Band gap
- MnCu2GeSe4: 1.48 eV
- Cu2Te: 1.04 eV
- Ba3Sc0.5In1.5O5Cu2S2: 2.09 eV
- K2Cu2ThS4: 2.17 eV